| Material | $E_g$ (eV) |
|---|---|
| CsAgCl₂ | 4.17 |
| Cs₅P₅Se₁₂ | 2.17 |
| CsCl | 8.3 |
| CsCdCl₃ | 4.75 |
| CsSnBr2.01Cl0.99 | 2.1 |
| C₄H₁₉Cs₁₉Hg₇N₄Se₁₉ | 2.1 |